Take the forbidden gap of Li6PS5I to be 3.91 eV. The forbidden gap of AgBi(PSe3)2 (1.4 eV) is narrower than that of LiNiPO4 (5.1 eV). The forbidden gap of ThP is 0 eV, as it is metallic. Nb2P5 is metallic, so its forbidden gap is 0 eV. The valence and conduction bands of CrAg(PS3)2 are separated by around 1.32 eV. LiMgP0.83V0.17O4 is known to have a forbidden gap of around 3.9 eV. What is the forbidden gap of BaPtP? It has none, as it is a metal. FeP4 is characterized by a forbidden gap of 0.32 eV. Pb2P2S6 is known to have a forbidden gap of about 2.57 eV.